Values from experiment

According to lab measurements, Pr3RuO7 (Cmcm) has a unit cell of a = 10.974 Å, b = 7.391 Å, c = 7.524 Å, 13.87 Å³ per atom.